Consider Ga2GeSnSe6, which has a gap of 1.98 eV.

MnCu2GeSe4 exhibits a gap of 1.48 eV.

Germanium phosphide (GeP)'s gap is 0.9 eV.

V11Ge8 is metallic, so its gap is 0 eV.